Band gap
- Dy₄GaSbS₉: 2.58 eV
- GaInP₂: 1.9 eV
- CdGa₂S₂Se₂: 2.67 eV
- La₃SnGa₅O₁₄: 4.6 eV
- AgGaSnSe₄: 1.7 eV
- NdGa₂: 0 eV
- CuGaSnSe₄: 1.42 eV
- BaGa₂GeS₆: 3.26 eV
- Ga₅V₂: 0 eV
- GaTe0.65Se0.35: 1.8 eV